Pb₂WO₅ (C2/m) is a wide-gap material with a band gap of about 3.9 eV.

Cs2WO1.3Cl4.7 is a semiconductor. Its band gap is 1.35 eV.

With a band gap of 4.0 eV, Sr₂WO₅ is a wide-gap material.

W₃P is a metal (E_g = 0 eV).

What is the band gap of Bi₄MoWO₁₂? It is around 2.59 eV.

Li₄WO₅ is characterized by a band gap of 4.0 eV.